For KTaN₂, $E_g$ = 2.5 eV.

The bandgap in KTa0.5Nb0.5O3 amounts to 3.6 eV.

Consider KTaO₃ (perovskite), which has a bandgap of 3.57 eV.

With a bandgap of 1.97 eV, Nb0.78Ta0.22CuO3 is a semiconductor.

K₂SrTa₂O₇ is characterized by a bandgap of approximately 3.8 eV.

Ta₂Re₃ has a bandgap of 0 eV. It is a metal.

TaB is a metal, with no bandgap.

CsTaN₂ has a bandgap of 2.2 eV.

The bandgap in RbNdTa₂O₇ amounts to around 4.54 eV.

Ta₂AlC has a bandgap of 0 eV. It is a metal.